Consider Bi6Fe2Ti3O18, which has a band gap of approximately 2.5 eV. Sr3Ti2O5F4 has a 3.51 eV band gap. ThPt2B2C has a band gap of 0 eV. It is a metal. For thorium monosulphide (ThS), the band gap is zero.